formula	value (experimental) [cm-1 per unit Sb fraction]
InSb (F-43m, film): Slope of the InAs-like LO phonon frequency with Sb fraction y in fully relaxed InAs(1-y)Sb(y), from 238.5 cm-1 at InAs; negative means the mode softens with more Sb and stiffens as As replaces Sb	-32